Table 4. Forbidden gap of some solids
Material	Eg (eV)
ThTc2	0
Pt5Th	0
Th	0
Co3Th7	0
CuTh2	0
Th2C3	0